Table 8. Band gap of some solids
Material	Eg (eV)
Rh3Bi14	0
RhZr	0
La3Rh4Pb13	0
CeBRh3	0
Rh	0
BiRhO3	1.3